The valence and conduction bands of Tl2SiS3 are separated by about 2.6 eV. The conduction band of dialuminum trisulfide lies 4.1 eV above its valence band. Na2Ga2SnS6 has a band gap of 2.29 eV. Consider dineodymium trisulfide (Nd2S3), which has a band gap of around 2.65 eV. For KBiS2 (alloy), the band gap is approximately 1.23 eV. Mo6S3Br6 has a 1.64 eV band gap. The accepted value for the band gap of Ba2AlSbS5 is approximately 2.57 eV. What is the band gap of calcium sulphide? It is 4.4 eV. The accepted value for the band gap of Cu2ZnSn0.3Ge0.7S4 is 1.98 eV. For Hf3Fe(CuS4)2, the band gap is around 0.22 eV.